For Rb2Cr3As3, the gap is zero. Thulium orthochromite (TmCrO3) has a 3.29 eV gap. What is the gap of chromium aluminum carbide (Cr2AlC)? It has none, as it is a metal. Praseodymium orthochromite's gap is around 3.2 eV.